| Crystal | $E_g$ (eV) |
|---|---|
| Ga0.877In0.123As0.112Sb0.888 | 0.58 |
| dicopper antimonide (Cu2Sb) | 0 |
| antimony arsenide | 0 |
| cadmium antimonide (CdSb) | 0.45 |
| yttrium platinum antimonide (YPtSb) | 0.16 |
| Ga0.938In0.062As0.059Sb0.941 | 0.64 |
| La2CuSbS5 | 2.06 |
| Pb7Sb8S19 | 1.4 |
| Ga0.75In0.25Sb | 0.5 |
| Cu3SbSe3 | 0.95 |